Bandgap
- La3Ru8B6: 0 eV
- CeORuP: 0 eV
- RuSb2Te: 1.2 eV
- zirconium ruthenium phosphide: 0 eV
- SrRu4Sb12: 0 eV
- URu4B4: 0 eV
- BaRu2As2: 0 eV
- lithium ruthenate: 0.11 eV
- Cr5Ru3: 0 eV
- LiAg3(RuO3)2: 0.1 eV